Zn3WN4 is a wide-gap material with a bandgap of 4.0 eV. La3WO6Cl3 has a bandgap of around 3.84 eV. With a bandgap of around 3.5 eV, CsMg0.25W1.75O6 is a wide-gap material. RhW is a metallic conductor, and has no bandgap. AgIn(WO4)2 is known to have a bandgap of 3.12 eV. NiWO4 is a semiconductor with a bandgap of 2.97 eV.